| Crystal | Bandgap (eV) |
|---|---|
| AgLaSiS₄ (P21/c) | 3.33 |
| SnS0.3Se0.7 | 0.91 |
| GeSnS₃ | 2.23 |
| CrPS₄ (C2) | 2.0 |
| Zn₃GaInS₆ | 3.26 |
| TmMo₆S₈ | 0 |